What is the bandgap of V3AsN? It has none, as it is a metal.

LaN5Si3 is a wide-gap material with a bandgap of about 4.5 eV.

Ti2InN is metallic, so its bandgap is 0 eV.

The bandgap in Bi2MoO6 amounts to approximately 2.7 eV.